Energy gap
- Zn₄B₆O₁₂Se: 4.42 eV
- Zn0.12Mn0.88Ga2Se4: 2.65 eV
- CuZn: 0 eV
- BaZn(TeO₃)Cl₂: 4.48 eV